The gap is 0.3 eV for PbSe0.5Te0.5, 1.7 eV for Tl2GeSe3, 0 eV for GdMo6Se8 and 0.82 eV for Ag8SnSe6.